RbCaF3's band gap is 10.9 eV.

CaMg2N2 is a wide-gap material whose band gap is 3.2 eV.

CaBi3 is a metal (Eg = 0 eV).

What is the band gap of CaFeOS? It is 1.43 eV.